Measured properties

In the laboratory, C32H24O4 (P21/c, 293 K) shows a unit cell of a = 9.585 Å, b = 13.733 Å, c = 9.025 Å.